{"formula": "MgO (Fm-3m): Longitudinal electrostrictive coefficient M11 (strain per squared field along a cube axis), thermodynamically equal to eps0/2 times the slope of the static relative permittivity along that axis with uniaxial, not biaxial, stress along it, tension positive. Positive means tension raises the permittivity", "source": "experimental", "value [pm^2/V^2]": 2020}
{"formula": "LiF (Fm-3m): Longitudinal electrostriction coefficient M11 of LiF at fixed voltage: half the derivative of the absolute low-frequency permittivity along a cube axis with respect to uniaxial stress along that same axis. Tension is positive, so the positive value means tension raises the permittivity along the stress", "source": "experimental", "value [pm^2/V^2]": 5230}